Some typical values of the forbidden gap are 3.82 eV for SrLa4Ti4O15, 3.02 eV for Sr0.95La0.05TiO3, 0 eV for SrPd2Ge2, 3.92 eV for KSrPS4, 0.4 eV for Sr(RuO3)2, 3.5 eV for Sr2MnGe2O7, 2.24 eV for Sr2SnSe3F2, 4.6 eV for strontium pyrotantalate, 1.11 eV for Li3SrMnN3 and 2.83 eV for SrZnSnS4.